Forbidden gap
- GdBi2ClO4: 2.34 eV
- RhSeCl: 1.4 eV
- CsAgCl2: 4.17 eV
- Al2Ag2Bi2S3Cl8: 2.2 eV
- silver(I) chloride: 3.2 eV
- Cs2SnBr4.25Cl1.75: 3.33 eV